Li6PS5Cl (E_g = 3.88 eV) is a wide-gap material.

For Li4CdGe2S7, E_g = 3.6 eV.

The accepted value for the gap of Li2PdO3 is around 2.29 eV.

LiI is an insulator. Its gap is 6.1 eV.

Li3Sb (hexagonal) is a semiconductor. Its gap is approximately 1.0 eV.

The accepted value for the gap of Li2BaSiSe4 is 2.47 eV.